As measured, EuNi5As3 (Cmcm, roughly, at 10 K, by x-ray absorption spectroscopy) is found to have a lanthanide valence of 2. As measured, YbNi2Ge2 (I4/mmm, at 18 K, by resonant x-ray emission spectroscopy, on a single crystal) is found to have a lanthanide valence of 2.86. As measured, Ce2Rh3Si5 (Ibam, at 5 K, by x-ray absorption spectroscopy, on a powder) is found to have a lanthanide valence of 3.22. EuPd3 (Pm-3m, by x-ray absorption spectroscopy) was studied experimentally, and its lanthanide valence equals 3. As measured, EuNi2P2 (I4/mmm, at 1.4 K, by Mössbauer spectroscopy) is found to have a lanthanide valence of 2.5. As measured, Yb2AlSi2 (P4/mbm, at 80 K, by hard x-ray photoemission, on a single crystal) is found to have a lanthanide valence of 2.68.